Experimental results

| compound | unit cell, lab-measured |
|---|---|
| B50N2 (P-4n2, powder, tetragonal, alpha-tetragonal boron type, 300 K) | a = 8.818 Å, c = 5.043 Å |
| Sr0.78Ca0.22Co2Ge2 (I4/mmm) | a = 4.06 Å, c = 10.581 Å |
| Fe3O4 (Fd-3m, 293 K) | a = 8.399 Å, 10.58 Å³ per atom |
| Sr2Pt2In (C2/c) | a = 10.268 Å, b = 5.99 Å, c = 8.303 Å |
| V2Ni3O8 (Cmce) | a = 5.906 Å, b = 11.38 Å, c = 8.24 Å, 10.65 Å³ per atom |
| C10H8Br2Cl2N2Pt (P-1, 150 K) | 13.07 Å³ per atom |
| CdCo3N (Pm-3m, powder) | a = 3.842 Å |
| H4C2SN4 (P21/c, 100 K) | 10.24 Å³ per atom |